Forbidden gap
- UIr₂: 0 eV
- UPdIn: 0 eV
- U₃Au₃Sn₄: 0 eV
- URuSn: 0 eV
- UPd₂Al₃: 0 eV
- vanadium monoarsenide: 0 eV